Li0.5Ag0.5GaSe2 is a semiconductor with a bandgap of 2.2 eV.

The accepted value for the bandgap of CsGaSnS4 is about 3.02 eV.

Sm4GaSbS9's bandgap is 2.23 eV.

Another example is Zn0.07Ga0.93N0.93O0.07, with a bandgap of approximately 2.89 eV.